Eg(ferric oxychloride) = 1.9 eV. Sr2Ni0.6Zn0.4TeO6 is a wide-gap material with an energy gap of 3.8 eV.